CoSn is metallic, so its bandgap is 0 eV. For BaMnSnS4, the bandgap is 1.9 eV. BaZnSnS4 has a 3.25 eV bandgap. SnS1.62Se0.38 and AgIn0.95Sn0.05O2 have bandgaps of 1.79 and 2.05 eV, respectively. What is the bandgap of CuAgZnSnS4? It is about 1.4 eV. How wide is the bandgap in PbSnS2? It's 1.05 eV. For SrSnP, the bandgap is zero. CeSn3 is metallic, so its bandgap is 0 eV. The valence and conduction bands of K2Cu2Sn2Se6 are separated by 1.04 eV.